TlI is characterized by a bandgap of 2.8 eV. What is the bandgap of Sn2SbS1.5Se0.5I3? It is 1.55 eV. Another example is SnI2, with a bandgap of around 2.4 eV. CsI has a 6.2 eV bandgap.